It takes around 2.56 eV to lift an electron across the band gap of Bi2Mo0.94W0.06O6.

Mo3Os has no band gap: it is a metal.

For AlMo3, the band gap is zero.

Bi2MoO6 is characterized by a band gap of approximately 2.7 eV.

Eg(Ag2Mo3Te3O16) = 2.85 eV.

Magnesium molybdate (MgMoO4) possesses a band gap of 4.97 eV.

Manganese phosphide has a band gap of 0 eV. It is a metal.

Manganese disulphide (MnS2)'s band gap is 2.0 eV.

The accepted value for the band gap of Mn0.47Zn0.53SiN2 is about 3.8 eV.

For MnU6, the band gap is zero.